What is the bandgap of CeRuSi3? It has none, as it is a metal.

The bandgap in KCeSiS4 amounts to 2.68 eV.

For Ce4Si3S12, the bandgap is 2.38 eV.

For CeInPt4, the bandgap is zero.

CeRhSn has no bandgap: it is a metal.

What is the bandgap of Ce2IrIn8? It has none, as it is a metal.